Measurements on Na0.968Ca0.032Al0.968Mg0.032Si2O6 (C2/c) yield an elastic constant C23 of 87 GPa.

By experiment, one obtains for Ga2O3 (C2/m) an elastic constant C23 of 70.9 GPa.

By experiment, one obtains for Al2SiO5 (Pnnm) an elastic constant C23 of 97.7 GPa.

Measurements on MgSiO3 (Pnma) yield an elastic constant C23 of 139 GPa.

By experiment, one obtains for Ca0.96Na0.04Al1.96Si2.04O8 (P-1) an elastic constant C23 of 31.9 GPa.

By experiment, one obtains for CH4N2S (Pnma, 293 K) an elastic constant C23 of 4.43 GPa.